{"formula": "Co0.8Ni0.2Zr2 (I4/mcm, along c, 303 to 573 K)", "source": "lab-measured", "linear thermal expansion coefficient [10⁻⁶/K]": -4.6}
{"formula": "Ba(BO2)2 (R-3c, powder, in the basal plane, 293 to 973 K)", "source": "lab-measured", "linear thermal expansion coefficient [10⁻⁶/K]": 6}
{"formula": "ScAlO3 (Pnma, powder, 283 to 1373 K)", "source": "lab-measured", "linear thermal expansion coefficient [10⁻⁶/K]": 9}
{"formula": "Co0.3Ni0.7Zr2 (I4/mcm, 303 to 573 K)", "source": "lab-measured", "linear thermal expansion coefficient [10⁻⁶/K]": 14}
{"formula": "CsP(HO2)2 (P21/m, powder, 298 K)", "source": "lab-measured", "linear thermal expansion coefficient [10⁻⁶/K]": 27}
{"formula": "Tl (P63/mmc, polycrystal, 298 K)", "source": "lab-measured", "linear thermal expansion coefficient [10⁻⁶/K]": 30}
{"formula": "CdO (Fm-3m, 300 K)", "source": "lab-measured", "linear thermal expansion coefficient [10⁻⁶/K]": 14}
{"formula": "NaSbF6 (Fm-3m, 323 K)", "source": "lab-measured", "linear thermal expansion coefficient [10⁻⁶/K]": 21}